| Compound | Band gap (eV) |
|---|---|
| Si0.068Ge0.916Sn0.016 | 0.71 |
| BaHgSnSe₄ | 1.98 |
| SnO | 0.7 |
| SnS1.62Se0.38 | 1.79 |